[measured] SbH6N2F5 (Pnma, 293 K): unit cell = a = 5.649 Å, b = 12.88 Å, c = 7.039 Å, 9.15 Å³ per atom
[measured] C10H7NOS2 (P21/c, 120 K): unit cell = b = 7.021 Å
[measured] C7H9BrNS (P-1, 291 K): unit cell = 11.25 Å³ per atom
[measured] Li1.2Ni0.333Ti0.333Mo0.133O2 (Fm-3m, powder, cation-disordered rocksalt): unit cell = a = 4.145 Å
[measured] Nb2CuO6 (Pbcn): unit cell = a = 14.097 Å, b = 5.613 Å, c = 5.123 Å, 11.26 Å³ per atom
[measured] C8H5NiS3Se2 (P21, 293 K): unit cell = 14.97 Å³ per atom
[measured] Sr2Sb2Se3O2 (P21/c, 295 K): unit cell = 24.05 Å³ per atom
[measured] CaIn2Cu (Cmcm): unit cell = a = 4.442 Å, b = 10.68 Å, c = 7.449 Å, 22.09 Å³ per atom
[measured] Y3Al2Ni6 (Im-3m): unit cell = a = 8.915 Å, 16.10 Å³ per atom
[measured] LiCr0.62Mn1.38O4 (Fd-3m): unit cell = a = 8.194 Å
[measured] Cs2P3 (Fmmm): unit cell = a = 9.438 Å, b = 9.972 Å, c = 14.999 Å, 35.29 Å³ per atom
[measured] Ba2BiSbO6 (C2/m): unit cell = 15.54 Å³ per atom
[measured] CrVTiAl (F-43m, quaternary Heusler): unit cell = a = 6.136 Å
[measured] Mg3SiO4F2 (Pnma, 296 K): unit cell = a = 10.268 Å, b = 8.694 Å, c = 4.65 Å, 10.38 Å³ per atom
[measured] LuAgGe (P-62m): unit cell = c = 4.127 Å
[measured] SrPdSn3 (I4mm, powder): unit cell = a = 4.793 Å